The band gap is 1.96 eV for BaHf0.64Zr0.36S3 and 0 eV for ZrSiS.